For LaBe₁₃, the band gap is zero.

LaPt₃Si is metallic, so its band gap is 0 eV.

The band gap of LaNiAsO is 0 eV, as it is metallic.

La₅Si₃ is a metal (E_g = 0 eV).

LaRu₂Si₂ is metallic, so its band gap is 0 eV.

The band gap of LaS1.86Se0.14 is about 2.5 eV.

B₂Ir₃La has no band gap: it is a metal.

For La₂Te₃, E_g = 1.4 eV.

LaSi is metallic, so its band gap is 0 eV.

LaCrO₃ (E_g = 3.21 eV) is a wide-gap material.